Experiment gives Al3Sc0.52Ti0.48 (Pm-3m) a unit cell of a = 4.036 Å. Experiments find that La2CuO4 (Cmce, powder) has a unit cell of b = 13.145 Å. Experiment gives Yb2SeO2 (P-3m1) a unit cell of a = 3.761 Å, c = 6.697 Å, 16.41 Å³ per atom. Experiments find that Sr3ZnPtO6 (R-3c, 293 K) has a unit cell of a = 9.627 Å, c = 11.229 Å, 13.65 Å³ per atom. Experiment gives C5H3F2O2 (P21/c, 296 K) a unit cell of 10.75 Å³ per atom. Experiment gives DyCoAl (P63/mmc) a unit cell of a = 5.342 Å, c = 8.497 Å. Experiments find that CdNb2O6 (Pbcn, powder) has a unit cell of a = 14.782 Å. Experiments find that Cu0.75Ag0.2InTe2 (I-42d) has a unit cell of a = 6.238 Å, c = 12.48 Å. Experiment gives CsSb (P212121) a unit cell of a = 7.576 Å, b = 7.345 Å, c = 13.273 Å. Experiments find that BaFe(CO3)2 (R-3m) has a unit cell of a = 5.062 Å, c = 17.027 Å. Experiments find that Na6Nb8P5O35 (R32) has a unit cell of a = 8.918 Å, c = 30.055 Å, 12.78 Å³ per atom. Experiment gives C8H24N2PbI4 (P21/c, Ruddlesden-Popper n=1, monoclinic) a unit cell of a = 13.83 Å, b = 8.987 Å, c = 8.782 Å. Experiments find that C10H9BrClNO2 (P21, 110 K) has a unit cell of a = 5.928 Å, b = 7.668 Å, c = 11.353 Å. Experiment gives BaGdCuSe3 (Cmcm, 153 K) a unit cell of c = 10.669 Å. Experiments find that Ca2CoWO6 (P21/c, powder) has a unit cell of b = 5.58 Å. Experiments find that LiScSi2O6 (C2/c) has a unit cell of 11.02 Å³ per atom. Experiment gives KEu(FeAs)4 (I4/mmm) a unit cell of a = 3.867 Å, c = 13.091 Å. Experiments find that CsMgCl3 (P63/mmc) has a unit cell of a = 7.269 Å, c = 6.187 Å. Experiment gives Ba4Y2Cu6O13 (Pmmm) a unit cell of a = 3.873 Å, b = 7.655 Å, c = 11.735 Å, 13.92 Å³ per atom. Experiments find that Fe (Fm-3m, nanostructure) has a unit cell of a = 3.577 Å. Experiments find that K3NaCr2O8 (P-3m1) has a unit cell of a = 5.857 Å, c = 7.521 Å. Experiment gives TbH14C6O12Cl (C2, 291 K) a unit cell of 10.78 Å³ per atom. Experiments find that GdAl3B4O12 (C2) has a unit cell of 9.08 Å³ per atom. Experiments find that CoSn (P6/mmm, hexagonal CoSn-type kagome) has a unit cell of a = 5.275 Å, c = 4.263 Å. Experiments find that ZrSe2Cl12 (Fdd2) has a unit cell of a = 11.657 Å, b = 12.872 Å, c = 21.802 Å, 27.26 Å³ per atom. Experiments find that C6H22Cl4N2Sn (P-1, 297 K) has a unit cell of a = 6.616 Å, b = 7.37 Å, c = 8.456 Å. Experiment gives C5H8AgI2N2 (P-1, 293 K) a unit cell of 13.15 Å³ per atom. Experiments find that Bi2Te3 (R-3m) has a unit cell of a = 4.395 Å. Experiment gives Al2CuO4 (Fd-3m, powder) a unit cell of a = 8.052 Å. Experiment gives La0.8Eu0.2NiO3 (R-3c, 295 K) a unit cell of a = 5.44 Å, c = 13.145 Å. Experiments find that BaZnAsF (P4/nmm, powder) has a unit cell of a = 4.235 Å, c = 9.543 Å. Experiments find that SbTePd (P213) has a unit cell of a = 6.536 Å, 23.27 Å³ per atom.